The band-gap energy is 3.6 eV for iron(II) pyroborate (Fe2B2O5), 2.6 eV for GdV2BiO8, 1.65 eV for Nb8Cu2O21, 2.2 eV for nickel(II) niobate (NiNb2O6), 3.0 eV for Pb2Ti4O9F2, 2.3 eV for copper(II) tungstate, 5.5 eV for lutetia, 3.8 eV for Sr2GaNbO6, 2.5 eV for disilver carbonate (Ag2CO3) and 4.2 eV for sodium stannate.